Consider CsSnCl1.5Br1.5, which has a bandgap of 2.26 eV.

Consider KBr, which has a bandgap of 7.4 eV.

The conduction band of LiBr lies 7.6 eV above its valence band.

Pb2BO3Br is a wide-gap material with a bandgap of about 3.33 eV.